Bandgap
- Sr2MgMoO6: 2.7 eV
- Sr2CaTeO6: 3.75 eV
- Sr2ZnCu2(SeO)2: 2.16 eV
- Sr(ZnSb)2: 0.27 eV
- Sr2Ni0.6Zn0.4TeO6: 3.8 eV
- SrCuSF: 3.1 eV
- SrTiO3: 3.2 eV
- SrGa2S4: 4.4 eV
- Sr2TaInO6: 3.84 eV
- Sr(ZnN)2: 1.6 eV